CdTeO3
Energy gap: 3.9 eV

Gd3WO6Cl3
Energy gap: 3.65 eV

ZnCd3O4
Energy gap: 2.8 eV

FeCr2O4
Energy gap: 2.5 eV

TiOF2
Energy gap: 2.97 eV

Li4WO5
Energy gap: 4.0 eV